Values from experiment

Q: What unit cell has been measured for Sr2LiSiO4H (P21/m, powder, monoclinic, Sr2LiSiO4F type)?
A: a = 6.582 Å.

Task: give the experimental result for Fe4CoSiB2 (I4/mcm).
Answer: unit cell a = 5.533 Å, c = 10.269 Å

Task: give the experimental result for Nd2Ir2O7 (Fd-3m, powder, cubic pyrochlore, 300 K).
Answer: unit cell a = 10.368 Å

Task: give the experimental result for Al0.68Sc0.32N (P63mc, film).
Answer: unit cell a = 3.274 Å, c = 4.973 Å

Task: give the experimental result for CsMnCl3 (R-3m).
Answer: unit cell a = 7.29 Å, c = 27.317 Å, 27.94 Å³ per atom

Task: give the experimental result for Fe2O3 (R-3c).
Answer: unit cell a = 5.03 Å, c = 13.75 Å, 10.04 Å³ per atom

Q: What unit cell has been measured for NaC3O6NH8S (P21/c, 298 K)?
A: 9.44 Å³ per atom.

Task: give the experimental result for Cs2AgSbBr6 (Fm-3m).
Answer: unit cell a = 11.158 Å

Q: What unit cell has been measured for NaCa2TiSi2O8F (P1)?
A: 13.10 Å³ per atom.

Task: give the experimental result for U3C4N6O10 (Cmce, 298 K).
Answer: unit cell a = 13.872 Å, b = 13.658 Å, c = 7.569 Å, 15.59 Å³ per atom

Task: give the experimental result for Eu0.97Ru4P12 (Im-3, 100 K).
Answer: unit cell a = 8.042 Å

Task: give the experimental result for NiH12N2O12 (P-1).
Answer: unit cell 8.88 Å³ per atom